Distrontium copper trioxide exhibits a band gap of around 1.5 eV. Consider Ag2SrGeS4, which has a band gap of 1.73 eV.